Reported measurements

In the laboratory, Gd4CdNi (F-43m, powder) shows a unit cell of a = 13.617 Å.
In the laboratory, Nb6.5Fe6.5 (R-3m) shows a unit cell of a = 4.928 Å, c = 26.83 Å.